Ni2SnU2 is metallic, so its bandgap is 0 eV. The bandgap of UNi2Ge2 is 0 eV, as it is metallic.